What is the band gap of MgMoO4? It is around 4.97 eV.

For Cu2MgSn3S8, E_g = 1.65 eV.